The bandgap is 2.67 eV in Ca2V2O7, against 2.1 eV in FeVO4.